Li0.02Mg0.99Zr0.99N2 is a semiconductor whose band gap is approximately 2.0 eV. Ni₅Zr is a metal, with no band gap. NiZr₂ has no band gap: it is a metal. SnZr0.58Ti0.42Se3 has a band gap of approximately 0.78 eV. Zr₄Al₃ is a metal, with no band gap. CsCuZrS₃ exhibits a band gap of 1.42 eV. ZrS₃ has a 2.1 eV band gap. It takes 0.07 eV to lift an electron across the band gap of ZrTe₅. Zr0.8Ti0.2S3 exhibits a band gap of approximately 1.65 eV. Fe0.17ZrSe2 (E_g = 0.43 eV) is a narrow-gap material.